Experimental results

formula, source, unit cell
"ZrB12 (Fm-3m, cubic UB12-type, 293 K)", experimental, a = 7.402 Å
"Nb2P0.8As0.2C (P63/mmc, 293 K)", experimental, "a = 3.298 Å, c = 11.647 Å"
"TlH10C6Br4N2 (P21/m, 298 K)", experimental, 14.99 Å³ per atom
"CeO0.5F0.5BiS2 (P4/nmm, powder, tetragonal layered REOBiS2 type, 300 K)", experimental, "a = 4.041 Å, c = 13.474 Å"
"Mn0.5Co0.5Sb2O4 (P42/mbc, 300 K)", experimental, "a = 8.598 Å, c = 5.96 Å"
Na0.9771Fe0.9Co0.1O2 (R-3m), experimental, "a = 3.02 Å, c = 16.087 Å"
Ag0.9Li0.1NbO3 (R3c), experimental, "a = 5.521 Å, c = 13.794 Å"
ThGa2 (I41/amd), experimental, "a = 4.247 Å, c = 14.701 Å, 22.10 Å³ per atom"
In0.870Ag0.046Pd1.084 (Pm-3m), experimental, a = 3.239 Å
Mn0.996Fe0.003Mg0.001CO3 (R-3c), experimental, "a = 4.776 Å, c = 15.69 Å"
"SmClO (P4/nmm, powder)", experimental, "a = 3.982 Å, c = 6.721 Å"
"BaZrS3 (Pnma, powder)", experimental, "a = 7.064 Å, b = 9.984 Å, c = 7.022 Å"